Measured properties

## HfS0.8Se1.2 (P-3m1): temperature coefficient of the band gap, 140-300 K
Experimental results
value: -0.49 meV/K